| Compound | $E_g$ (eV) |
|---|---|
| NiNb3S6 | 0 |
| yttrium nickel borocarbide (YNi2B2C) | 0 |
| LaNiAl | 0 |
| nickel phosphorus triselenide (NiPSe3) | 1.2 |
| nickel ditelluride (NiTe2) | 0 |
| nickel monoaluminide (NiAl) | 0 |